ThNF is a semiconductor with a bandgap of 3.0 eV. The bandgap in Ba2SnS3F2 amounts to 3.21 eV. NdSF is characterized by a bandgap of around 2.6 eV. What is the bandgap of LaSF? It is 2.8 eV. RbPbCO3F is a wide-gap material with a bandgap of 4.1 eV. The bandgap of BaSrInO3F is 4.08 eV.